Values from experiment

composition	elastic constant C22 (experimental) [GPa]
SnSe (Pnma, 300 K)	97.6
NaAlSi3O8 (P-1)	184.3